YHg₃ has no band gap: it is a metal.

YCo₉Si₄ has a band gap of 0 eV. It is a metal.

Yttrium monoselenide is a metal, with no band gap.

Xenon is an insulator whose band gap is 9.3 eV.

What is the band gap of CsHf0.5W1.5O6? It is approximately 3.5 eV.

Mo0.91W0.09Te2 is a semiconductor. Its band gap is 0.98 eV.